Measured properties

When LaVO4 (P21/c, for V) is measured, the NMR shielding span is 93 ppm.

When CsSnCl3 (P21/c, at 293 K, by solid-state NMR, on a powder, for Sn) is measured, the NMR shielding span is 870 ppm.